The band gap of Pb9Sb22S42 is about 1.48 eV. SrScCuS3 (Eg = 2.24 eV) is a semiconductor.